$E_g$(ZnIn2S4 (hexagonal)) = 2.29 eV. Consider CsInSn2S6, which has a gap of 2.47 eV. The accepted value for the gap of In2S3 is 2.0 eV. U2RhIn8 has a gap of 0 eV. It is a metal. In4Se3 has a gap of about 0.65 eV. InF3 exhibits a gap of approximately 8.2 eV.